Some typical values of the energy gap are 0 eV for Mn3Ga, 0.47 eV for In0.91Ga0.09As, 2.2 eV for GaP0.8As0.2 and 0.23 eV for Ga0.2In0.8Sb.